The conduction band of BaCrO4 lies about 2.63 eV above its valence band.

Ba3Lu4O9 has a band gap of around 5.64 eV.

Ba2TeO is a semiconductor with a band gap of 2.93 eV.

Cu2BaGeSe4 possesses a band gap of approximately 1.88 eV.